Measurements on Pr3GaN0.924O0.14 (Pm-3m) yield a unit cell of a = 4.94 Å. Measurements on K2FeF5 (C2/m, 296 K) yield a unit cell of 15.1 Å³ per atom. By experiment, one obtains for NbSeS (P63/mmc) a unit cell of a = 3.39 Å, c = 12.34 Å. Measurements on AlPt (P213, powder, FeSi type) yield a unit cell of a = 4.86 Å. By experiment, one obtains for P2W5O19 (P21) a unit cell of 13.6 Å³ per atom. Measurements on Am (P63/mmc) yield a unit cell of a = 3.47 Å, c = 11.24 Å. By experiment, one obtains for Tb5Rh2In4 (Pbam, powder, 295 K) a unit cell of a = 18.11 Å, b = 7.97 Å, c = 3.63 Å. Measurements on CeInPd (P-62m, 293 K) yield a unit cell of a = 7.7 Å, c = 4.02 Å, 23.0 Å³ per atom.